Consider SiBiTe3, which has a gap of 0.25 eV.

For PrAu2Si2, the gap is zero.

Dinickel silicide is metallic, so its gap is 0 eV.

RuSi0.5Ge0.5 is a narrow-gap material. Its gap is 0.2 eV.

For ZrRhSi, the gap is zero.

Platinum monosilicide (PtSi) has a gap of 0 eV. It is a metal.

Going from iron disilicide (FeSi2) to Si2Al4O4N4, the gap rises from 0.85 eV to 5.0 eV.

UIrSi3 is a metal (E_g = 0 eV).

E_g(BaGa2SiS6) = 3.75 eV.